Some typical values of the band gap are 8.3 eV for CsCl, 2.47 eV for CsInSn2S6, 2.17 eV for Cs5P5Se12 and 3.7 eV for Cs2LiVO4.